Cu1.1Al0.9Se1.9 possesses a band gap of approximately 2.61 eV. For titanium trialuminide, the band gap is zero. AlLa₃ is a metallic conductor, and has no band gap. Gd₃Ga₃Al₂O₁₂'s band gap is about 5.96 eV. (Al0.17Ga0.83)2O3's band gap is approximately 4.98 eV. The band gap of copper aluminium disulphide is around 3.5 eV. Al0.9In1.1Se3 has a band gap of 2.3 eV. What is the band gap of cadmium thioaluminate? It is 4.2 eV. For Ca₂Al₃Si₄, the band gap is zero. BaAlBO₃F₂ possesses a band gap of about 7.52 eV.